Y2O2Bi is metallic, so its bandgap is 0 eV. How wide is the bandgap in Cu3O4V? It's 1.17 eV. MgSiO3 is an insulator whose bandgap is 8.8 eV. How wide is the bandgap in NdCuO2? It's 3.14 eV.